Cu0.2Ag0.8InTe2 ($E_g$ = 0.93 eV) is a semiconductor. SnSe0.7Te0.3 exhibits a bandgap of about 0.64 eV. The conduction band of CaTe lies 4.1 eV above its valence band. The conduction band of Na2Te3Mo3O16 lies about 2.95 eV above its valence band. Ga2Se0.6Te2.4 and Sr2Ni0.4Zn0.6TeO6 have bandgaps of 1.2 and 3.86 eV, respectively.